When B4C (R-3m, ceramic, rhombohedral boron carbide, 300 K) is measured, the Poisson's ratio is 0.173.